The forbidden gap is 0.43 eV for Th3As4, 0.7 eV for InAs0.66P0.34, 2.16 eV for AlAs, 0 eV for LaNiAsO, 0.9 eV for OsAs2 and 2.0 eV for Ga0.25Al0.75As.